YVO4 (I41/amd): Unit-cell volume (four formula units) of scheelite-type YVO4 (I41/a) at zero pressure, against 319.15 A3 for the zircon type (I41/amd) by measurement -> value 284.48 A3